The accepted value for the band gap of Ca2SnS4 is around 2.32 eV.

Calcium diantimonide is a metallic conductor, and has no band gap.

For CaRh2, the band gap is zero.

What is the band gap of CaV2O4? It is around 0.07 eV.